Experimental results

Mo4Sc2Al3C3 (C2/c, powder, monoclinic in-plane ordered 211 MAX phase (i-MAX)) was studied experimentally, and its unit cell equals a = 9.349 Å, b = 5.399 Å, c = 13.874 Å.
PtPb (P63/mmc) was studied experimentally, and its unit cell equals a = 4.25 Å, c = 5.456 Å, 21.34 Å³ per atom.